With a band gap of 3.67 eV, Pb₂NbO₂(SeO₃)₂Cl is a wide-gap material.

Li₂Cd₃(SeO₃)₄ possesses a band gap of about 4.88 eV.

What is the band gap of Ti0.99Sn0.01O2? It is 3.32 eV.

The conduction band of K₄Nb₆O₁₇ lies approximately 3.3 eV above its valence band.

In(OH)₃ is characterized by a band gap of 5.15 eV.

AgRhO₂ possesses a band gap of 1.7 eV.